Laboratory data

composition, source, value [meV]
"GaP (F-43m): Optical ionisation energy of the Si donor (Si on a Ga site) in GaP: depth of its ground level below the conduction-band minimum, positive into the gap, at liquid-helium temperature (±0.3 meV)", measured, 82.5
"CdS (P63mc, film, 300 K): Downward shift of the near-band-edge photoluminescence energy when CdS changes from wurtzite to zinc blende, at 300 K (positive means lower in zinc blende)", measured, 75
"Si (Fd-3m, film): Largest upward shift, relative to bulk Si, of the averaged conduction-band minimum (Si 2p to Delta-valley transition energy) on thinning (001) and (110) membranes to 1-2 nm; positive is higher energy", measured, 150
"AlGaAs2 (F-43m): Thermal ionisation energy of the Te DX donor level in Te-doped Al0.35Ga0.65As, its depth below the conduction band (positive means in the gap)", measured, 140
"La2NiO4 (Cmce, film, 12 nm, 16 K): Next-nearest-neighbour in-plane Ni-Ni exchange J2 (S = 1, each pair counted once, positive is antiferromagnetic) under nominal +1.0% tensile biaxial strain in the NiO2 plane (on SrTiO3, a = 3.905 Å against the source's bulk 3.868 Å)", measured, 3.23
In2O3 (Ia-3): Rise of the dipole-allowed optical absorption onset over that of pure In2O3 when 5% of the In is replaced by Ga (positive is a blueshift), measured, 70
"PbSe (Fm-3m, 3.5 K): Energy of the resonant Cr2+/3+ donor level above the conduction-band bottom of PbSe (positive = inside the conduction band), from Fermi-level pinning at 3.5 K in Pb1-xCrxSe with x from 0.004 to 0.01", measured, 125
"Nb3CrS6 (P6322, 8 K): Heisenberg exchange constant J1 between nearest Cr neighbours within a Cr plane of CrNb3S6 (6 neighbours at 5.74 A), from a J1-J2-J3 plus easy-plane anisotropy fit to measured spin waves with S = 3/2; negative means ferromagnetic (parallel spins favoured)", measured, -0.37
"GaSb (F-43m, 20 K): Ionisation energy of the shallow acceptor formed by Be on a Ga site in GaSb, measured upward from the valence-band maximum (dilute Be, hole densities of about 6e16 to 5e18 per cm3, uncertainty 2 meV)", measured, 16
"CdGeAs2 (I-42d): Ionisation energy (level above the valence-band top) of the shallow native acceptor in CdGeAs2 that the source assigns to the Ge-on-As antisite, from the 0.55 eV donor-acceptor pair luminescence", measured, 120
"Si (Fd-3m, film, 5.2 nm): Redshift of the low-temperature band-edge photoluminescence relative to pure Si when 1.6% of the Si atoms are replaced by C (positive means lower emission energy; approximate), in 5.2 nm layers tensile strained to Si, not corrected for strain or quantum confinement", measured, 100
"CdSe (P63mc, 2 K): s-d exchange constant N0α between conduction-band electrons and the spins of V2+ on Cd sites in wurtzite CdSe (0.086% V; positive is ferromagnetic; ±10 meV)", measured, 269
"Bi2Te3 (R-3m, 6 K): Photoemission estimate of the bulk gap at the zone centre (Dirac point to conduction-band bottom, not the fundamental gap) in undoped Bi2Te3 at 6 K, the reference for a Mn-doped series; uncertainty ±10", measured, 300
"CrPS4 (C2/m): Interlayer exchange constant J between Cr spins of adjacent (001) layers, from the measured spin-flop and saturation fields with an antiferromagnetic linear-chain model; positive is antiferromagnetic, so layers alternating in sign lie below parallel ones", measured, 0.16
"BiI (C2/m): Bulk band gap of high-temperature beta-Bi4I4 (C2/m, single-layer stacking, above 305 K) at the M-bar point of (001), about 100 meV; low-temperature alpha-Bi4I4 (C2/m, double-layer stacking) has about 85 meV in the same study, so the gap widens by about 15 meV from alpha to beta (phases measured at different temperatures)", measured, 100
"TeO2 (P41212): Ionisation energy of the shallow donor state proposed for isolated hydrogen in paratellurite, i.e. depth of its (+/0) level below the conduction-band edge (positive = below the edge). Measured on implanted muonium, a light analogue of H, in the dilute limit, and assigned to an interstitial bonded to a lattice oxygen, not to H on an O site", measured, 6
"SiC (P63mc, 6-layer polytype): Second thermal ionisation energy of the sulfur double donor (+/2+) in 6H-SiC, as depth below the conduction band edge; the shallowest of three reported levels", measured, 485
"Si (Fd-3m, 5.5 K): Ground-state binding (ionisation) energy of the substitutional Al acceptor in silicon, measured upward from the valence-band top, in the dilute limit (about 5e15 Al per cm3)", measured, 69.03
"ZnSe (F-43m, film): Ionisation energy (±0.3 meV) of the dilute Li acceptor in unstrained ZnSe, the height of its level above the valence-band maximum", measured, 114.2
"PdSe2 (Pbca): Activation energy of electron conduction in n-type PdSe2 with trace Sb (roughly 20 ppm, partly compensated by Ir): lower end of the 108-113 meV range from resistivity and Hall data. It may approximate the Sb donor depth below the conduction band minimum, though hopping is not excluded and the Sb site is unknown", measured, 108
"WS2 (P63/mmc, film, 1 layer): Energy separation between the unoccupied (upper) and occupied (lower) in-gap levels of an isolated, negatively charged C atom on an S site in monolayer WS2 (Coulomb repulsion plus spin splitting)", measured, 705
"GaAs (P63mc, nanostructure, 10 K): Ionisation energy of the Be acceptor in wurtzite GaAs, i.e. the depth of its level above the valence-band top (approximate; inferred from a luminescence shoulder near 1.49 eV at 10 K, tentatively assigned to the free-electron-to-acceptor transition, at about 3e18 Be per cm3)", measured, 30
"CrB2 (P6/mmm, 5 K): Exchange constant times spin, J2*S, between second Cr neighbours in the (0001) plane (5.144 A apart), from measured magnons of the cycloidal state; H = sum of J Si.Sj, positive favours antiparallel spins; uncertainty 0.608 meV", measured, 7.856
"WS2 (R3m, film, 1 layer): Depth below the valence band maximum of the filled resonance of a single neutral S vacancy in monolayer WS2 (positive = inside the valence band, not in the gap)", measured, 300
"BiI (C2/m, 316 K): Bulk band gap of high-temperature beta-Bi4I4 (C2/m, single-layer stacking) at the M-bar point of (001) at 316 K, 125 meV; alpha-Bi4I4 (C2/m, double-layer stacking) has about 170 meV at 80 K in the same study, so the gap is about 45 meV narrower in beta (the temperature difference included)", measured, 125
"LaCoO3 (C2/c): Charge gap seen in optical conductivity in the low-temperature insulating state of LaCoO3, whose ground state is non-magnetic (the gap itself, not a shift); the crystal is a paramagnetic metal above about 500 K", measured, 300
"Bi (R-3m, film): Band gap (positive = gap, negative = band overlap) fitted to Hall carrier density versus temperature, for a Bi/Sb superlattice of about 23 A Bi / 4 A Sb (period 27 A) with (0001) interfaces; the same fit, of limited absolute accuracy, gives -25 meV for a pure Bi film", measured, -50
"Ba(MnAs)2 (I4/mmm, powder, 8 K): Exchange constant times Mn spin, S·J1, between nearest Mn neighbours within a plane, in the G-type antiferromagnetic state (Heisenberg energy J Si·Sj per pair; positive favours antiparallel spins)", measured, 33
"TePb (Fm-3m, 4.2 K): Energy of the resonant Sc donor level in PbTe above the conduction band bottom (E_Sc - E_c; positive means inside the conduction band), at liquid-helium temperature, from the saturation of the measured electron concentration (Fermi-level pinning) in Pb1-yScyTe with y between 0.01 and 0.02", measured, 280
"GaCuSe2 (I-42d): Activation energy of the donor level ascribed to the Se vacancy, measured downward from the conduction-band minimum (approximate)", measured, 60
"Lu2V2O7 (Fd-3m, 4 K): Nearest-neighbour V-V Heisenberg exchange J in the ferromagnetic state at 4 K, with energy -J Si.Sj per pair counted once and S = 1/2; positive means parallel spins are lower in energy", measured, 8.22
"FeSi (Pm-3m): Band gap of FeSi in the P2_13 (B20) structure rather than the CsCl type: the B20 phase's own gap, not a difference, from the low-temperature onset of infrared absorption (the gap is filled in at room temperature)", measured, 70